KCeSiS4
Forbidden gap: 2.68 eV

CeIr2
Forbidden gap: 0 eV

CeClO
Forbidden gap: 3.05 eV

CePt3Si
Forbidden gap: 0 eV

CeOs2
Forbidden gap: 0 eV

CePd2Si2
Forbidden gap: 0 eV